K0.8Fe1.6Se2 has a band gap of 0.5 eV. KInSnS4's band gap is approximately 2.3 eV.